The accepted value for the forbidden gap of NaB₃P₂S₁₀ is about 3.42 eV. NaIn0.9Fe0.1O2's forbidden gap is 2.8 eV. NaMo₆S₈ is a metal ($E_g$ = 0 eV). Another example is Na₆Si₃S₈O, with a forbidden gap of 3.57 eV.